Measurements on KTa(GeO3)3 (P-6c2, powder) yield a highest zone-centre phonon of 976 cm⁻¹.